{"formula": "Ta1.6Zr0.4C0.96 (P-3m1)", "source": "measured", "unit cell": "a = 3.118 Å"}